Researchers measured CuSe3Br (Pmna) and found that its unit cell is a = 14.363 Å, b = 4.488 Å, c = 7.696 Å, 24.80 Å³ per atom.

Researchers measured C4H10F4GeS2 (P21/c, 120 K) and found that its unit cell is a = 7.115 Å, b = 11.182 Å.

When Ti0.94Zr0.06O2 (C2/m, nanostructure) is measured, the unit cell is a = 12.268 Å, b = 3.745 Å.

Researchers measured LiSr4(BN2)3 (Im-3m) and found that its unit cell is a = 7.456 Å.

When CeHTe (P-6m2) is measured, the unit cell is a = 4.176 Å.

Researchers measured Na2CoGeO4 (Pc) and found that its unit cell is 13.38 Å³ per atom.

Researchers measured SrLiTa2HO7 (Ama2, powder) and found that its unit cell is a = 5.552 Å, b = 5.525 Å, c = 18.774 Å.

When CuBr2 (C2/m, 293 K) is measured, the unit cell is 25.58 Å³ per atom.

When TeH6C2I2 (C2/c, 120 K) is measured, the unit cell is 18.22 Å³ per atom.

Researchers measured Ag7Te4 (P6/mmm) and found that its unit cell is a = 13.48 Å, c = 8.49 Å, 24.29 Å³ per atom.

When C6H9ON3S (P21/c, 293 K) is measured, the unit cell is 9.88 Å³ per atom.

When Mn1.20Pt2.80 (Pm-3m) is measured, the unit cell is a = 3.895 Å.